CsSnBr2Cl
Band gap: 2.1 eV

Cs2SnI3Br3
Band gap: 1.43 eV

RbPb2Cl2Br3
Band gap: 3.62 eV

C4H19Cs19Hg7N4Se19
Band gap: 2.1 eV

C22H14 (P-1)
Band gap: 1.78 eV

C26H16
Band gap: 1.4 eV

lutetium dicarbide
Band gap: 0 eV

VC0.5
Band gap: 0 eV

Bi2O2NCN
Band gap: 1.8 eV

KC6
Band gap: 0 eV